Some typical values of the band gap are 0 eV for rubidium graphite (RbC₈) and 3.9 eV for rubidium germanium trichloride (RbGeCl₃).